What is the band gap of PuS? It is approximately 0.24 eV. BaHgSnS4 is characterized by a band gap of 2.77 eV. RbGaGeS4 (Eg = 3.26 eV) is a wide-gap material. Ce2S3's band gap is around 2.0 eV. How wide is the band gap in LaGaS2O? It's 3.0 eV. It takes 2.4 eV to lift an electron across the band gap of Y6Si2.5S14.